Laboratory data

As measured, GdScO3 (P-3m1) is found to have a unit cell of c = 5.8 Å.